Reported measurements

formula, source, work function [eV]
"MoS2 (P63/mmc, few layer, 3 layers, trilayer on graphite)", measured, 4.613